| Crystal | E_g (eV) |
|---|---|
| SrTb2S4 | 2.88 |
| Sr2ScO3CuS | 3.17 |
| SrCu2Sb2 | 0 |
| SrOs4Sb12 | 0 |